Experimental results

Sb2Se3 (Pnma, film): Height above the valence band maximum of hole trap H1 in Sb2Se3, assigned to the Se-on-Sb antisite on the site the authors call Sb1 (assignment by comparison with earlier DFT; site coordination not stated) by measurement -> value 0.56 eV
BaSnO3 (Pm-3m, film): Energy of occupied in-gap states in BaSnO3 relative to the conduction band minimum (negative means below it), attributed by the authors to intrinsic defects, mainly O vacancies; the indirect gap in the same measurement is 3.7 eV by measurement -> value -1.6 eV
CdTe (F-43m): Arrhenius activation energy for diffusion of indium in CdTe held at Te saturation, between about 400 and 850 C by measurement -> value 1.15 eV
AlN (P63mc, film, 10 K): Photon energy at 10 K of the emission attributed to electrons bound at nitrogen vacancies recombining with free holes in ion-implanted AlN; it lies below, and replaces, the 6.05 eV band-edge line of the as-grown film, and is the same for Co, Mn and Cr implants by measurement -> value 5.87 eV
CdSe (P63mc, 295 K): Height of the deep Cu acceptor level above the valence band maximum in Cu-doped CdSe at room temperature (band gap less the photoconductivity threshold) by measurement -> value 1 eV
BaF2 (Fm-3m): Migration enthalpy of the fluorine vacancy in BaF2 (barrier for one hop of the positively charged vacancy; positive is an energy cost) by measurement -> value 0.59 eV
Cu (Fm-3m, surface, fcc): decrease in work function of copper on graphene coverage (difference, not absolute) by measurement -> value 0.82 eV
LiInSe2 (Pna21): Hole-trap level above the valence-band maximum (Ev + 0.73 ± 0.03 eV), tentatively assigned to the (−/2−) acceptor transition of the Li-on-In antisite by measurement -> value 0.73 eV
Cd (P63/mmc): Enthalpy of formation of one Cd monovacancy in cadmium (positive: energy needed to create it), from the threshold temperature of positron trapping; uncertainty 0.08 eV by measurement -> value 0.45 eV
GaCuSe2 (I-42d, film, 77 K): Bowing coefficient c of the lowest (A) exciton energy of CuAl(x)Ga(1-x)Se2 epilayers on GaAs at 77 K, in E = 2.713x + 1.698(1-x) + c x(1-x) eV; the gap rises as Al replaces Ga, and negative c means it lies below the straight line between the end members by measurement -> value -0.26 eV
GaSe (P63/mmc, 33 K): Direct band gap at 33 K of GaSe implanted with 1e15 Ge ions per cm2, not annealed; the unimplanted crystal gave 2.12 eV at 32 K by measurement -> value 2.124 eV
WO3 (P21/c, film): Optical band gap of room-temperature monoclinic WO3 (P21/n, JCPDS 43-1035), the reference for 2.88 eV in hexagonal WO3 made by the same route by measurement -> value 2.72 eV
Au (Fm-3m): Approximate depth below the Fermi level of the shallowest of three weak Fe-induced features (the others lie at 4-5.5 and 7.3 eV), tentatively assigned to Fe majority-spin 3d states hybridised with the Au 5d band, in Au with 10 at.% Fe (positive = below the Fermi level) by measurement -> value 2.3 eV
AlN (P63mc): Zero-phonon line energy of the internal 1E to 3A2 emission of dilute Cr4+ (singly positive Cr on the Al site) in AlN by measurement -> value 1.201 eV
SiC (R3m, 15-layer polytype): Lowest indirect exciton gap of hexagonal 6H-SiC (P63mc), against 2.986 eV for rhombohedral 15R-SiC (R3m) in the same table: going from 15R to 6H widens the gap by 0.037 eV. The value is the 6H gap itself, not the difference by measurement -> value 3.023 eV
InCuS2 (I-42d): Measured optical bowing parameter b of the lowest gap of CuIn(S1-xTex)2, Te replacing S, in Eg(x) = (1-x)Eg(CuInS2) + x Eg(CuInTe2) - b x(1-x); positive b means the gap lies below the linear interpolation by measurement -> value 1.02 eV
Ni (Fm-3m): Formation enthalpy of a single Ni vacancy in fcc nickel (positive: energy cost of creating one vacancy), ±0.1 eV by measurement -> value 1.8 eV
Li2S (Fm-3m): Formation enthalpy of one lithium Frenkel pair (a Li vacancy plus a Li interstitial, both charged) in Li2S, per pair; positive means it costs energy (±0.02 eV) by measurement -> value 1.36 eV
InP (F-43m): Depth of the Ti4+/Ti3+ deep donor level below the conduction band minimum in Ti-doped InP; positive means inside the gap by measurement -> value 0.63 eV
MgO (Fm-3m, film, 2.3 nm): Depth below the conduction band minimum (positive is into the gap) of an empty N-induced state in an 11-monolayer MgO film with N on 4% of the anions; it is absent in undoped MgO and varies by +/- 0.3 eV from place to place. The authors assign it to a complex such as a surface N-N dimer, not to isolated N on an O site by measurement -> value 0.3 eV
ZnS (F-43m, film): Zero-phonon energy of the internal 4T1 to 6A1 (d-d) emission of dilute Mn2+ in ZnS, i.e. the height of the ion's first excited state above its ground state (not the host's band gap) by measurement -> value 2.215 eV
InP (F-43m, 77 K): Band-gap bowing parameter C of zinc-blende InAs(1-x)P(x) alloys at 77 K, in Eg = 0.421 eV + (0.714 eV)x + Cx^2 with x the P fraction, fitted for 0 < x < 0.735; positive C means the gap lies below the straight line between InAs and InP by measurement -> value 0.281 eV
C (P6/mmm, film, 1 layer): Displacement threshold energy for making one carbon vacancy in suspended monolayer graphene: the least kinetic energy that an electron impact must give a C atom, out of the plane, to eject it at room temperature. It is a dynamic knock-on threshold, not the vacancy's formation energy, which is much smaller by measurement -> value 21.14 eV
SiC (P63mc, 4-layer polytype): Depth below the conduction band edge (positive = inside the gap) of the shallower of the two levels of trace Ti in n-type 4H-SiC by measurement -> value 0.13 eV
GaN (P63mc, film): Room-temperature band-edge luminescence peak of Si-doped GaN at an electron concentration in the mid 1e18 cm-3 range, down from 3.435 eV in the low 1e17 cm-3 range. With more Si the peak moves back up through band filling by measurement -> value 3.395 eV
WS2 (P63/mmc, film, 1 layer): Spin-orbit splitting between the two empty in-gap levels of a single S vacancy in monolayer WS2 (upper level minus lower level) by measurement -> value 0.26 eV
Si (Fd-3m): Donor level of dilute interstitial (not substitutional) Mo in silicon, height above the valence band edge, by DLTS with current-voltage measurements by measurement -> value 0.3 eV
GaCuS2 (I-42d, film): Photon energy of the lower of two sub-gap absorption bands that appear when Fe replaces Ga in CuGaS2 (CuGa1-xFexS2 films of several Fe contents; the band grows stronger with more Fe) by measurement -> value 1.2 eV
AlAs (F-43m, film): Activation energy for thermal emission of electrons from the DX centre (deep state of the Si donor, on the Al site rather than the As site) in Si-doped AlAs; it is the level depth plus the capture barrier by measurement -> value 0.42 eV
RbMgF3 (P63/mmc): Peak photon energy of the optical absorption band of the F centre (a fluorine vacancy holding one electron) in irradiated RbMgF3; the fluorine site is not specified by measurement -> value 4.2 eV
Zn (P63/mmc): Formation energy of a Zn vacancy in zinc, from a trapping-model fit to positron data taken along [0001] (±0.03 eV; positive means it costs energy to form) by measurement -> value 0.59 eV
GaN (P63mc, 4 K): Depth below the conduction-band minimum (positive = below the edge) of the (0/-) level of the N split interstitial (N-N)N, where it pins the Fermi level, +/-0.1 eV, from the photoexcitation threshold of its EPR signal; about 1e18 cm-3 defects by measurement -> value 1 eV